Table 9. Band gap of some solids
Material	Eg (eV)
SrOs4Sb12	0
YOs3B2	0
OsSi2	1.4
OsSi	0.34
Os2Si3	2.3
IrOs3	0
B2OsSc	0
YbOs4Sb12	0
Cd2Os2O7	0.08
YFe4P12	0